The band gap in FeAs₂ amounts to about 0.2 eV.

KNiF₃ is an insulator whose band gap is approximately 6.2 eV.

With a band gap of 13.7 eV, LiF is an insulator.

For LiCaAlF₆, the band gap is 12.65 eV.

Another example is BiB₂O₄F, with a band gap of 4.43 eV.

BaMgF₄ has a 9.5 eV band gap.